GdTe has no band gap: it is a metal.

For TlInTe2, E_g = 0.86 eV.

Going from MnCdTe2 to BaCuTeF, the band gap rises from 2.1 eV to 2.3 eV.